$E_g$(Mg3(VO4)2) = 3.85 eV.

For Sr18Ge9O5S31, the band gap is 3.61 eV.

Pb2.2Sn0.8O4 is characterized by a band gap of 2.5 eV.

CuCrO2 has a 3.2 eV band gap.